Measured properties

- AgNbF6 (P42/mcm): unit cell (experimental) a = 4.98 Å
- Ba2WO5 (Pnma): unit cell (experimental) a = 7.38 Å, b = 5.71 Å, c = 11.47 Å
- Zr2Te2P (R-3m): unit cell (experimental) c = 29.19 Å
- Al2NiO4 (Fd-3m, powder): unit cell (experimental) a = 8.05 Å
- H7C5SN2ClO3 (P21/c, 293 K): unit cell (experimental) 11.1 Å³ per atom
- GeN2 (Pa-3): unit cell (experimental) a = 4.67 Å
- GdSn1.1Ge0.9 (Cmcm, ZrSi2-type orthorhombic, 300 K): unit cell (experimental) a = 4.3 Å, b = 16.48 Å, c = 4.09 Å
- Zn3N2 (Ia-3): unit cell (experimental) a = 9.76 Å
- LiCr0.3Mn1.7O4 (Fd-3m): unit cell (experimental) a = 8.22 Å
- V2AsC (P63/mmc, powder): unit cell (experimental) a = 3.11 Å
- Tb2Ni0.90Si2.94 (P6/mmm, 295 K): unit cell (experimental) a = 3.97 Å, c = 4.05 Å
- MgSiN2 (Pna21, powder, 300 K): unit cell (experimental) a = 5.27 Å, b = 6.47 Å, c = 4.99 Å
- HoAl2Pt5 (I4/mmm, polycrystal): unit cell (experimental) a = 4.07 Å, c = 14.95 Å
- MnH10SO9 (P-1): unit cell (experimental) 9.0 Å³ per atom
- P3H18RuC6S6O6 (C2/c, 298 K): unit cell (experimental) 12.7 Å³ per atom
- SnS2 (P-3m1, CdI2-type layered): unit cell (experimental) a = 3.67 Å